How wide is the gap in TlSe? It's around 0.74 eV. Rb3Cu8Se6 has a gap of 0 eV. It is a metal.